How wide is the band gap in indium digermanate? It's 4.43 eV. For La3Ga5.5Nb0.5O14, the band gap is 3.95 eV.